{"formula": "Ta2FeB2 (P4/mbm, powder, 300 K): Share of Fe sites found vacant in as-synthesised Ta2FeB2 (refined composition Fe0.94(1)Ta2B2, i.e. Fe occupancy lowered from 1 to 0.94); the Ta site was full and no Ta-on-Fe antisites were detected. A grown-in concentration, not shown to be an equilibrium one", "source": "experimental", "value [% of Fe sites]": 6}